The forbidden gap is 1.92 eV for Ba2As2S4.8Se0.2, 4.4 eV for calcium sulphide, 0 eV for PrMo₆S₈, 0.53 eV for copper iron sulfide (CuFeS₂), 0 eV for TaSSe and 1.38 eV for Ag₂HgSnS₄.